Measured properties

MgTi2O5 (Cmcm, (Cmcm setting): Lattice constant b (Cmcm setting; a in Bbmm) at a hydrostatic pressure of 7.51 GPa, down from 9.7131 A at zero pressure by measurement -> value 9.5754 A
BaTiO3 (Pm-3m, film): Repeat length along [001] of a (BaTiO3)10/(SrTiO3)10 superlattice (20 perovskite cells), partly relaxed in plane from its SrTiO3 substrate by measurement -> value 78.1 A
FeSe2 (Pnnm): Lattice constant c (Pnnm) under 1.7 GPa at room temperature (3.5859 A at ambient pressure) by measurement -> value 3.5663 A
Na3PS4 (P-421c, powder): Sb–S bond length in the SbS4 tetrahedra when all the P of tetragonal Na3PS4 is replaced by Sb (x = 1, Na3SbS4) by measurement -> value 2.335 A
InTe (I4/mcm, powder, 80 K): Distance from Se on a Te site to its two closest chalcogen atoms (third shell), with 20% of the Te in InTe replaced by Se (uncertainty 0.015 A) by measurement -> value 3.823 A